KSnSb ($E_g$ = 0.54 eV) is a semiconductor. Bi₂Ir has a band gap of 0 eV. It is a metal. UIr₂Si₂ is a metal ($E_g$ = 0 eV). With a band gap of approximately 0.98 eV, IrSb₂ is a semiconductor. Nb0.6Ir0.4 is a metal ($E_g$ = 0 eV). For Ir₃Si₅, the band gap is 1.2 eV. LaIrSi has no band gap: it is a metal. ErIr₄B₄ has a band gap of 0 eV. It is a metal. IrTi is a metal ($E_g$ = 0 eV). For Eu₂Ga₃Ir, the band gap is zero.